| Compound | $E_g$ (eV) |
|---|---|
| CuP₂ | 1.55 |
| KH₂PO₄ | 7.0 |
| As0.7P0.3 | 0.28 |
| Rb₆(PS₅)(P₂S₁₀) | 2.3 |
| CeZn₃P₃ | 0.37 |
| RuPAs | 0.8 |
| InAs0.66P0.34 | 0.7 |
| Al1.04In0.96P2 | 2.3 |
| Cd₃P₂ | 0.55 |
| GaAs0.6P0.4 | 1.91 |